It takes about 3.71 eV to lift an electron across the bandgap of LiNb3O8.

Consider K2Fe4O7, which has a bandgap of about 1.44 eV.

Ba1.9Eu0.1MgSi2O7 exhibits a bandgap of 6.89 eV.

The bandgap of Y0.667Cu3Ti4O12 (1.8 eV) is narrower than that of Ba2ZnCu2(SeO)2 (2.22 eV).

$E_g$(Y2O2S) = 4.7 eV.

It takes 1.99 eV to lift an electron across the bandgap of PrFeO3.

Another example is Bi12SiO20, with a bandgap of 3.25 eV.

$E_g$(Ni3V2O8) = 2.29 eV.

YInO3's bandgap is approximately 3.8 eV.